Dy(FeGe)2 is metallic, so its bandgap is 0 eV. With a bandgap of around 5.72 eV, dysprosium oxychloride (DyOCl) is an insulator. E_g(dysprosia (Dy2O3)) = 5.0 eV. Another example is ZnDy2S4, with a bandgap of around 3.1 eV.